Experimental results

- SrO (Fm-3m): Enthalpy part of the subregular interaction parameter at the Sr-rich end (x → 0) of rock-salt CaxSr1-xO, from a fit to the measured miscibility-gap boundary: excess Gibbs energy of mixing = x(1-x)[(27040 - 5.82 T)x + (24915 - 5.34 T)(1-x)] J/mol, x being the Ca fraction; positive means that mixing of SrO and CaO is endothermic: value (experimental) 24915 J/mol